| Compound | Gap (eV) |
|---|---|
| Pr₂Rh₃Ge₅ | 0 |
| rubidium germanium bromide | 2.74 |
| GST-225 (Ge₂Sb₂Te₅) | 0.5 |
| Pb0.91Ge0.09Se | 0.28 |
| GeV₄S₈ (F-43m) | 0.3 |
| indium digermanate | 4.43 |
| CsBiGeS₄ | 2.28 |
| Mg0.375Mn0.625GeN2 | 2.7 |
| uranium rhodium germanide (URhGe) | 0 |
| Ga₂GeSnSe₆ | 1.98 |